Measured properties

## TiCo2Ge (Fm-3m, by SQUID magnetometry, on a polycrystal)
Lab-measured results
Curie temperature: 380 K

## FeSiTb (P4/nmm, of the Tb moments, from magnetisation measurements, for Tb)
Lab-measured results
Curie temperature: 110 K

## GdCo2 (Fd-3m, in a field of 0.5 T, from the magnetisation's steepest change, on a melt-spun polycrystal)
Lab-measured results
Curie temperature: 407 K

## GdFe2 (Fd-3m)
Lab-measured results
Curie temperature: 802.5 K

## Cr2CuS4 (Fd-3m, of the Cr moments, for Cr)
Lab-measured results
Curie temperature: 377 K

## NNp (Fm-3m, on a polycrystal)
Lab-measured results
Curie temperature: 87 K

## YFe4Cu3O12 (Im-3, where charge disproportionation of the iron sets in too)
Lab-measured results
Curie temperature: 250 K

## Tb5Ni2In4 (Pbam, of the Tb moments, for Tb)
Lab-measured results
Curie temperature: 125 K

## CuCr2O4 (I41/amd, roughly, by magnetic susceptibility, on a powder)
Lab-measured results
Curie temperature: 130 K

## PrGa (Cmcm)
Lab-measured results
Curie temperature: 36 K

## BiMnO3 (C2/c, roughly, by magnetometry, on a single crystal)
Lab-measured results
Curie temperature: 100 K

## AlCuHo (P-62m, of the Ho moments, by magnetometry, for Ho)
Lab-measured results
Curie temperature: 11.2 K

## Mn3CuN (Pm-3m, where the cubic crystal also turns tetragonal)
Lab-measured results
Curie temperature: 143 K

## Cu2OSeO3 (P213, where helical order sets in, by small-angle neutron scattering, on a single crystal)
Lab-measured results
Curie temperature: 58.4 K

## Y2Ni7 (R-3m, roughly, by magnetometry, on a polycrystal)
Lab-measured results
Curie temperature: 53 K

## As2EuRu2 (I4/mmm, of the Eu moments, by magnetisation measurements, for Eu)
Lab-measured results
Curie temperature: 17.3 K

## GdPdMg (P-62m)
Lab-measured results
Curie temperature: 96 K

## Dy5Pd2In4 (Pbam, by magnetic susceptibility, on a polycrystal)
Lab-measured results
Curie temperature: 88 K

## Fe7C3 (P63mc)
Lab-measured results
Curie temperature: 523 K

## Fe7S8 (C2/c, roughly)
Lab-measured results
Curie temperature: 599 K

## DyGa2Ni (Cmcm, of the Dy moments, by magnetisation, on a polycrystal, for Dy)
Lab-measured results
Curie temperature: 46 K

## Cr3Te4 (C2/m)
Lab-measured results
Curie temperature: 329 K

## K(CoSe)2 (I4/mmm, roughly, by heat capacity measurements, on a single crystal)
Lab-measured results
Curie temperature: 78 K

## Pr2Fe17 (R-3m, from the magnetisation's temperature dependence)
Lab-measured results
Curie temperature: 286 K